GaMo₃
Bandgap: 0 eV

CuGa₃S₅
Bandgap: 2.4 eV

HfV₂Ga₄
Bandgap: 0 eV

LiGa₂Rh
Bandgap: 0 eV

Cs₂Ga₂Se₅
Bandgap: 2.08 eV

silver gallium diselenide (AgGaSe₂)
Bandgap: 1.8 eV

BGGSe
Bandgap: 2.22 eV

Ga0.878In0.122As0.113Sb0.887
Bandgap: 0.58 eV

thallium gallium sulfide (TlGaS₂)
Bandgap: 2.45 eV

gallium
Bandgap: 0 eV